Nb₃Be₂ has no band gap: it is a metal.

CrNbO₄ possesses a band gap of 2.39 eV.

For Pb₃Nb₂O₈, the band gap is 2.72 eV.

Al₃Nb is a metal ($E_g$ = 0 eV).